Reported measurements

ZnSnP1.5As0.5 (I-42d) | lab-measured | unit cell a = 5.71 Å, c = 11.39 Å
NbPO5 (P21/c) | lab-measured | unit cell 14.1 Å³ per atom
MgV2O6 (C2/m, powder) | lab-measured | unit cell a = 9.28 Å, b = 3.5 Å, c = 6.73 Å
SrCo1.7Ni0.3As2 (I4/mmm, ThCr2Si2-type tetragonal, 300 K) | lab-measured | unit cell a = 3.98 Å, c = 11.53 Å
CuSbS2 (Pnma) | lab-measured | unit cell a = 6.02 Å, b = 3.8 Å, c = 14.49 Å, 20.7 Å³ per atom
GaSe (P-6m2, powder, hexagonal epsilon-GaSe) | lab-measured | unit cell a = 3.74 Å, c = 15.92 Å
CaSO4 (Cmcm) | lab-measured | unit cell a = 6.99 Å, b = 6.24 Å, c = 7 Å, 12.7 Å³ per atom
NbTe4 (P4/mcc) | lab-measured | unit cell a = 6.5 Å, c = 6.84 Å, 28.9 Å³ per atom
CaV3O7 (Pnma, 187 K) | lab-measured | unit cell a = 10.42 Å, b = 10.37 Å, c = 5.29 Å, 13.0 Å³ per atom
HfO2 (P21/c, monoclinic (baddeleyite type)) | lab-measured | unit cell b = 5.17 Å
Dy2RuIn (P4/mmm, polycrystal) | lab-measured | unit cell a = 3.46 Å, c = 7.6 Å
PrV2BiO8 (I41/amd) | lab-measured | unit cell c = 6.46 Å
Mg3Au (P-3c1) | lab-measured | unit cell a = 8.07 Å, c = 8.49 Å, 20.0 Å³ per atom
PrPd3S4 (Pm-3n, powder) | lab-measured | unit cell a = 6.7 Å
H11C5N2F3 (P-1, 100 K) | lab-measured | unit cell 8.9 Å³ per atom
In0.11Ga0.89As (F-43m) | lab-measured | unit cell a = 5.7 Å
LaGa6Pd (P4/mmm) | lab-measured | unit cell a = 4.38 Å, c = 7.92 Å
KU3WO16 (Cc, 296 K) | lab-measured | unit cell 17.1 Å³ per atom
In3Pd5 (Pbam) | lab-measured | unit cell a = 5.6 Å, b = 11.02 Å, c = 4.24 Å, 16.3 Å³ per atom
C6H2NS (P212121, 100 K) | lab-measured | unit cell a = 3.83 Å, b = 14.75 Å, c = 17.35 Å, 12.2 Å³ per atom
CsPbBr2.1Cl0.9 (Pnma) | lab-measured | unit cell a = 8.14 Å, b = 11.63 Å, c = 8.14 Å
BaCa(CO3)2 (P21/m, barytocalcite, monoclinic, 293 K) | lab-measured | unit cell a = 6.55 Å, b = 5.24 Å, c = 8.11 Å
Ca2Al2O5 (Ima2, powder) | lab-measured | unit cell b = 5.4 Å
UTiNb2O10 (Fddd) | lab-measured | unit cell a = 7.28 Å, b = 12.62 Å, c = 16.02 Å, 13.1 Å³ per atom